The bandgap is 0 eV for FePd3, 0.4 eV for FeGa2.634Al0.366, 0 eV for FeSn and 2.1 eV for Bi2Fe4O9.